Band-gap energy
- SrTiN2: 1.63 eV
- Mg0.457Mn0.543SiN2: 3.6 eV
- BaZrN2: 1.97 eV
- Mn2As4H32S16N8: 2.31 eV